## NaBrO3 (P213, 77 K)
Experimental results
elastic constant C11: 64 GPa

## SiO2 (C2/c)
Experimental results
elastic constant C11: 161 GPa

## URu2Si2 (I4/mmm, ThCr2Si2-type body-centered tetragonal)
Experimental results
elastic constant C11: 255 GPa